Reported measurements

C (P63/mmc, film, 5 layers, 30 K): Fermi level minus Dirac-point energy in graphene whose top layer has 0.27 at.% N, about 90% of it substitutional; positive means electron doping, and the undoped sample gives 0 (a band shift, not a gap: no gap opening was seen) | lab-measured | value 240 meV
CrAgSe2 (R3m, powder): Approximate Heisenberg exchange constant between next-nearest Cr spins (S = 3/2) within a plane, fitted to the measured spin-wave spectrum (negative is antiferromagnetic) | lab-measured | value -0.71 meV
SnTe (Fm-3m, 5 K): Energy of the transverse acoustic phonon at the zone-boundary X point (0,0,1) in rock-salt SnTe with 50% of the Sn replaced by Pb, at 5 K (the energy itself, not a shift) | lab-measured | value 3.7 meV
CrB2 (P6/mmm, 5 K): Exchange constant times spin, J2*S, between second Cr neighbours in the (0001) plane (5.144 A apart), from measured magnons of the cycloidal state; H = sum of J Si.Sj, positive favours antiparallel spins; uncertainty 0.608 meV | lab-measured | value 7.856 meV
Bi (R-3m, film): Effective thermal gap Eg, from resistivity ~ exp(Eg/2kT), of a Bi/Sb superlattice of 10 A Bi / 2 A Sb (period 12 A) stacked along the trigonal axis, i.e. (0001) interfaces; this gap falls as the period grows | lab-measured | value 25 meV
MnBi (P63/mmc, 5 K): Heisenberg exchange constant J4 in ferromagnetic MnBi between fourth Mn neighbours, two Mn planes apart along c (2 neighbours, 6.110 A); H = sum over pairs of J Si.Sj, negative favours parallel spins; zero within its error of 0.18 meV | lab-measured | value -0.12 meV
LiCrO2 (R-3m): Heisenberg exchange constant J1 between nearest-neighbour Cr spins (S = 3/2) within a triangular plane, positive meaning antiferromagnetic, from a coupled magnon-phonon fit to the dispersion measured in the 120-degree ordered state at 7 K and below | lab-measured | value 6 meV
GaP (F-43m): Optical ionisation energy of the Si donor (Si on a Ga site) in GaP: depth of its ground level below the conduction-band minimum, positive into the gap, at liquid-helium temperature (±0.3 meV) | lab-measured | value 82.5 meV
CoSb3 (Im-3, polycrystal): Depth of the Ni donor level below the conduction band edge of CoSb3, with 0.75% of the Co replaced by Ni | lab-measured | value 8.3 meV
AlCuSe2 (I-42d, film): Activation energy (height above the valence band) of the acceptor in the Zn-related donor-acceptor pair emission at 2.51 eV in lightly Zn-doped CuAlSe2 | lab-measured | value 230 meV
WS2 (P63/mmc, film, 1 layer): Depth of the upper of the two empty in-gap levels of a single neutral S vacancy in monolayer WS2, below the conduction band minimum (positive = below the CBM; ±5 meV; measured gap of the sheet 2.5 eV) | lab-measured | value 522 meV
InP (P63mc, nanostructure): Band gap of wurtzite InP minus that of zinc-blende InP, from band-edge photoluminescence of nanoneedles between 4 and 298 K (fitted 0 K gaps: 1.496 eV in wurtzite, 1.413 eV in zinc blende). Positive means wurtzite has the wider gap, so the gap falls on going from wurtzite to zinc blende | lab-measured | value 80 meV
Ga2O3 (C2/m, film): Ionisation energy of the Si donor in beta-Ga2O3 (depth of its level below the conduction band minimum), with impurity-band conduction separated out, in a film with 7.8e17 electrons per cm3 at 300 K | lab-measured | value 33.7 meV
ZnO (P63mc, nanostructure): Urbach energy (width of the exponential tail of the optical absorption edge) of ZnO nanoparticles doped with 1.0 mol% W, down from 93 meV in undoped ZnO made the same way | lab-measured | value 78 meV
GaCuSe2 (I-42d, film): Ionisation energy of the deep donor level that appears in CuGaSe2 on Ge doping by ion implantation, as a depth below the conduction band minimum (positive = inside the gap; uncertainty 10 meV; the lattice site of Ge is not fixed by this measurement) | lab-measured | value 360 meV
BN (P63/mmc, 6 K): Shift of the indirect exciton's phonon-assisted emission lines on going from AA'-stacked hBN (P63/mmc) to Bernal AB-stacked BN (P-6m2), Bernal minus AA'; positive means a larger optical gap in Bernal BN (approximate, 6 K) | lab-measured | value 74 meV
SiC (P63mc, 4-layer polytype): Thermal ionisation energy of the neutral sulfur double donor (0/+) in 4H-SiC, as depth below the conduction band edge; the shallower of two reported levels | lab-measured | value 350 meV
CrB2 (P6/mmm, 5 K): Exchange constant times spin, Jc*S, between Cr neighbours along the c axis (3.07 A apart), from measured magnons of the cycloidal state; H = sum of J Si.Sj, negative favours parallel spins; uncertainty 0.452 meV | lab-measured | value -9.043 meV
GaP (F-43m, film, 295 K): Valence-band spin-orbit splitting at room temperature with 1.3% of the P replaced by Bi (approximate), up from 80 meV in pure GaP | lab-measured | value 360 meV
Cr4InCuSe8 (F-43m, powder): Third-neighbour Cr-Cr exchange J3b in CuInCr4Se8, which couples spins of the same sublattice, fitted to measured diffuse neutron scattering (H = sum over bonds of J Si.Sj; positive is antiferromagnetic; uncertainty 0.1 meV) | lab-measured | value 0.6 meV
GaCuSe2 (I-42d, film): Ionisation energy of the shallow acceptor A1, measured upward from the valence-band maximum; assigned to the Cu vacancy from its dependence on Cu excess and by comparison with theory | lab-measured | value 60 meV
TmNiSb (F-43m, polycrystal): Height of the Fermi level above the valence-band top (activation energy of the resistivity) in undoped p-type TmNiSb, whose shallow acceptors the authors attribute to about 1.6% vacancies on the Tm site; the assignment and the vacancy amount are inferred from V-doping trends and modelling, not measured directly | lab-measured | value 53.4 meV
Si (Fd-3m, film): Largest upward shift, relative to bulk Si, of the averaged conduction-band minimum (Si 2p to Delta-valley transition energy) on thinning (001) and (110) membranes to 1-2 nm; positive is higher energy | lab-measured | value 150 meV
GaSb (F-43m): Activation energy of Te donors in GaSb, as depth below the L conduction-band minima, measured under hydrostatic pressure (up to about 13 kbar) that puts L below Gamma; lowest-doped sample (about 2e17 cm-3), and it falls as the Te concentration rises | lab-measured | value 13.8 meV